Forbidden gap
- CuTaO3: 2.23 eV
- tantalum triselenide (TaSe3): 0 eV
- barium metatantalate: 4.1 eV
- K3Ta2S11: 2.21 eV